Table 1. Gap of some solids
Material	E_g (eV)
Tl2GeS3	2.3
Na2ZnGe2Se6	2.36
Cr2Ge2Te6	0.6
GeS2	3.4
CsBa2GeS4Cl	3.33
Ti5Ge3	0
K2Hg3Ge2S8	2.7
CoGeTe	0.6
FeGe2	0
Pb0.94Ge0.06Se	0.28